The forbidden gap in scandium monophosphide amounts to approximately 1.1 eV.

Sc₃CoC₄ has a forbidden gap of 0 eV. It is a metal.

Sc₆FeTe₂ has no forbidden gap: it is a metal.

Mg(ScSe₂)₂ has a forbidden gap of about 2.3 eV.

Sc₃Rh has no forbidden gap: it is a metal.

What is the forbidden gap of Mg(ScS₂)₂? It is around 3.0 eV.

Sc₃NiC₄ is a metal (E_g = 0 eV).

Scandium nickel borocarbide (ScNi₂B₂C) has no forbidden gap: it is a metal.

Take the forbidden gap of Gd1.05Sc0.95Se3 to be about 1.2 eV.

ScV₆Sn₆ is a metal, with no forbidden gap.